Experimental results

- UIr2Si2 (P4/nmm): unit cell (measured) a = 4.076 Å
- RbBi3S5 (Pnnm): unit cell (measured) a = 12.902 Å, b = 18.478 Å, c = 4.161 Å, 27.56 Å³ per atom
- H9C5S2N (P21/c, 293 K): unit cell (measured) 10.68 Å³ per atom
- TlC3N3O (C2/c, 293 K): unit cell (measured) 16.21 Å³ per atom